Forbidden gap
- Ba3SnSb2Se8: 0.97 eV
- CuSe2Cl: 1.45 eV
- thallium gallium diselenide: 1.93 eV
- LaOCuSe: 2.8 eV
- Li2MgSnSe4: 2.62 eV
- Hf0.3Ti0.7Se2: 0.1 eV
- nickel phosphorus triselenide: 1.2 eV
- Tl2SnSe3: 1.3 eV
- AgAlGeSe4: 2.02 eV
- Ba3In2Cu2Se2O5: 1.32 eV